Consider Cd0.95Mn0.05Te, which has a band gap of about 1.66 eV. Cs2MnP2Se6 possesses a band gap of 2.19 eV.